Experimental results

Q: What unit cell has been measured for Ba(CdSb)2 (P-3m1)?
A: a = 4.77 Å, c = 8.08 Å.

Task: give the experimental result for Cs2TiAg2S4 (P42/mcm, 153 K).
Answer: unit cell a = 6.024 Å, c = 13.566 Å, 27.35 Å³ per atom

Q: What unit cell has been measured for H5C2SN3O (P21/c, 100 K)?
A: 10.41 Å³ per atom.

Q: What unit cell has been measured for In0.539Nb3Te4 (P63/m)?
A: a = 10.677 Å, c = 3.657 Å.

Q: What unit cell has been measured for Ba3SmRu2O9 (P63/mmc)?
A: a = 5.914 Å, c = 14.651 Å, 14.79 Å³ per atom.

Task: give the experimental result for TlNi2S2 (I4/mmm).
Answer: unit cell a = 3.792 Å

Q: What unit cell has been measured for TiS2 (P-3m1)?
A: a = 3.412 Å, c = 5.695 Å, 19.14 Å³ per atom.

Task: give the experimental result for Ba2YAg5S6 (C2/m, 295 K).
Answer: unit cell a = 14.02 Å, b = 4.18 Å, c = 11.28 Å

Q: What unit cell has been measured for La2Ni7 (P63/mmc, hexagonal Ce2Ni7 type, 300 K)?
A: a = 5.062 Å, c = 24.691 Å.

Task: give the experimental result for H4OF2 (P21/c).
Answer: unit cell 8.41 Å³ per atom

Task: give the experimental result for LiV(GeO3)2 (P21/c).
Answer: unit cell a = 9.863 Å, b = 8.763 Å, c = 5.409 Å

Q: What unit cell has been measured for K4HgP2 (R-3m)?
A: a = 5.671 Å, c = 26.977 Å, 35.78 Å³ per atom.

Q: What unit cell has been measured for Sr2IrO4 (I41/acd, powder, single-layer Ruddlesden-Popper, tetragonal)?
A: c = 25.8 Å.

Task: give the experimental result for SiO2 (P41212).
Answer: unit cell a = 4.978 Å, c = 6.948 Å, 14.35 Å³ per atom

Task: give the experimental result for C11H10N2 (P-1, 150 K).
Answer: unit cell 9.81 Å³ per atom

Q: What unit cell has been measured for SrCo1.88Ni0.12As2 (I4/mmm)?
A: a = 3.957 Å, c = 11.618 Å.

Q: What unit cell has been measured for C2H5O2N (Pccn, 293 K)?
A: a = 7.782 Å, b = 8.642 Å, c = 10.23 Å, 8.60 Å³ per atom.

Task: give the experimental result for Cs8Sn44 (Pm-3n, ceramic, type-I clathrate).
Answer: unit cell a = 12.113 Å

Q: What unit cell has been measured for NaSbF4 (P21/c)?
A: 15.83 Å³ per atom.

Q: What unit cell has been measured for Ag6Pd7 (Fm-3m)?
A: a = 3.975 Å.

Task: give the experimental result for MoH5C3Cl4O3 (C2/c, 100 K).
Answer: unit cell 15.09 Å³ per atom

Q: What unit cell has been measured for C5H11ON4Cl (P21, 150 K)?
A: 9.14 Å³ per atom.

Task: give the experimental result for Mg3V4(PO4)6 (P-1, powder, triclinic, Zn3V4(PO4)6 type).
Answer: unit cell a = 6.325 Å, b = 7.903 Å, c = 9.286 Å

Task: give the experimental result for Cs2LiAl3F12 (R-3m).
Answer: unit cell a = 6.977 Å, c = 17.562 Å, 13.71 Å³ per atom